It takes around 0.4 eV to lift an electron across the band gap of CoPS. What is the band gap of LaZn3P3? It is around 0.4 eV. ZnPS3 ($E_g$ = 3.4 eV) is a wide-gap material. Another example is Al0.44In0.56P, with a band gap of approximately 2.33 eV.